Ag0.65Bi0.45I2's gap is approximately 1.5 eV.

The accepted value for the gap of AgGaSnSe4 is 1.7 eV.